| Crystal | Band gap (eV) |
|---|---|
| Rb3Ta2AsS11 | 2.21 |
| RbAuCl4 | 2.37 |
| RbGeBr3 | 2.74 |
| RbC8 | 0 |
| Rb2TeBr6 | 2.19 |
| Rb3Na(MoO4)2 | 4.84 |